Reported measurements

formula	unit cell (experimental)
CuWO4 (P-1)	11.1 Å³ per atom
Mn3ZnC (Pm-3m, powder)	a = 3.93 Å
Bi2O2Te (I4/mmm, tetragonal layered)	a = 3.98 Å, c = 12.7 Å
PbZrO3 (Pbam, powder, orthorhombic antiferroelectric perovskite, Pbam setting, 300 K)	a = 5.88 Å, b = 11.79 Å, c = 8.23 Å